Another example is Mo6S3Br6, with a band gap of 1.64 eV. For InSbMoO6, the band gap is around 2.9 eV. OsMo is a metal ($E_g$ = 0 eV). DyMo6S8 is a metal ($E_g$ = 0 eV). What is the band gap of Mo3Tc? It has none, as it is a metal. Molybdenum diboride is a metal, with no band gap. How wide is the band gap in silver dimolybdate? It's approximately 2.63 eV. Vanadyl molybdate is a semiconductor. Its band gap is 1.6 eV. The valence and conduction bands of Mn15Si26 are separated by around 0.7 eV. Consider Yb(MnSb)2, which has a band gap of 0.4 eV.